Experimental results

compound & method & value [cm-1/GPa] \\
\hline
C2H6O6 (P21/c, powder): Pressure slope dν/dP of the Raman mode at 1694 cm-1 (C-O and C=O stretching mixed with O-H bending) in α-oxalic acid dihydrate, from ambient pressure to 2 GPa (phase I); positive means stiffening under compression & experiment & 3.4 \\
InN (P63mc, film, 295 K): Linear hydrostatic pressure coefficient of the A1(TO) phonon frequency of wurtzite InN, 449 cm-1 at zero pressure (positive: stiffens on compression) & experiment & 5.3 \\
La2O3 (P-3m1): Linear pressure coefficient dω/dP of the high-frequency A1g Raman mode (408 cm-1 at zero pressure) of A-type La2O3; positive means the mode stiffens under compression & experiment & 1.47 \\
MgGeO3 (R-3, powder): Linear pressure slope of the Eg Ge-O stretching Raman mode at 615 cm-1 in ilmenite-type MgGeO3, at room temperature in runs up to 22.4 GPa (positive: frequency rises with pressure) & experiment & 3.37 \\
ZrSe2 (P-3m1): Linear pressure coefficient of the A1g Raman mode (195 cm-1 at ambient pressure) of 1T-ZrSe2 under hydrostatic pressure, fitted from 0 to 6.5 GPa; positive means the mode stiffens under compression & experiment & 3.61 \\
CsCuCl3 (P6522, powder, distorted hexagonal perovskite): 156 cm-1 mode, low-pressure phase & experiment & 7.6 \\
Y2O3 (Ia-3, nanostructure, C-type cubic bixbyite, 300 K): Fg14 & experiment & 4.78 \\
CsCuCl3 (P6522, powder, distorted hexagonal perovskite): 287 cm-1 mode, low-pressure phase & experiment & 4.5 \\
HfS3 (P21/m, monoclinic P2_1/m, 300 K): Ag mode at 322 cm-1 & experiment & 2.28 \\
InN (P63mc, film, 295 K): Linear hydrostatic pressure coefficient dω/dP of the E2(high) Raman mode (489 cm-1 at zero pressure) of wurtzite InN at room temperature; positive means the mode stiffens under compression & experiment & 5.1 \\
BaMoO4 (I41/a, powder): Pressure coefficient dω/dP of the ν3 (Bg) MoO4 stretching Raman mode at 839 cm-1 in scheelite BaMoO4, under hydrostatic pressure up to about 6 GPa; positive means it stiffens on compression & experiment & 2.87 \\
Bi2Se3 (R-3m): Hydrostatic pressure coefficient of the A1g(1) Raman mode at 5.0 GPa (88.3 cm-1 there), still in the rhombohedral phase, room temperature; positive means the mode stiffens under compression & experiment & 1.98 \\
CrVO4 (Cmcm, powder, orthorhombic CrVO4-type (phase III), 300 K): B1g nu3 stretching at 669 cm-1 & experiment & 6.8 \\
Zn0.84Fe0.16Se (F-43m, zinc-blende, 298 K): LO, linear term at zero pressure & experiment & 3.37 \\
Y2O3 (Ia-3, nanostructure, C-type cubic bixbyite, 300 K): Fg9 & experiment & 3.65 \\
GdMnO3 (Pnma, powder, orthorhombic perovskite): Ag(4) out-of-phase MnO6 [101] rotation & experiment & 2.47 \\